Laboratory data

composition, source, highest zone-centre phonon [cm⁻¹]
CdIn2Te4 (I-42m), measured, 169
"KO2 (I4/mmm, powder, 295 K)", measured, 1145